Measured properties

Cr0.02Fe1.98O3 (R-3c) by measurement -> unit cell a = 5.035 Å, c = 13.743 Å
Co1.7Ni0.3Zn11 (I-43m, 293 K) by measurement -> unit cell a = 8.995 Å